| Compound | Eg (eV) |
|---|---|
| Ce₂Rh₃Si₅ | 0 |
| RuSe₂ | 0.9 |
| RuS1.96 | 1.38 |
| LiAg₃(RuO₃)₂ | 0.1 |